The gap of ReSi is 0 eV, as it is metallic.

E_g(Mg₂SiO₄) = 8.7 eV.

Ag₂PbSiS₄ is a semiconductor with a gap of 1.87 eV.

GdRh₂Si₂ has no gap: it is a metal.